Experimental results

| compound | unit cell, measured |
|---|---|
| C4H2CrO4P (Cmce, 123 K) | a = 12.25 Å, b = 11.59 Å, c = 9.72 Å, 14.4 Å³ per atom |